Values from experiment

Experiment gives Na3InP2 (P21/c) a unit cell of 22.2 Å³ per atom.